Laboratory data

[lab-measured] MoP2 (Cmc21): Solid-solubility limit of Cr on the Mo site of MoP2 prepared at normal pressure: the largest fraction x of Mo atoms that could be replaced by Cr in Mo1-xCrxP2 (6%, i.e. Mo0.94Cr0.06P2): value = 0.06 Cr fraction x in Mo1-xCrxP2